Band gap
- PbVO2(SeO3)F: 2.69 eV
- BeSe: 4.2 eV
- NaH3(SeO3)2: 4.95 eV
- In2FeS3.6Se0.4: 1.33 eV